Tl2In2SeS3
Bandgap: 2.19 eV

Tl2Te3
Bandgap: 0.7 eV

TlHgCl3
Bandgap: 2.74 eV

TlTaS3
Bandgap: 0.78 eV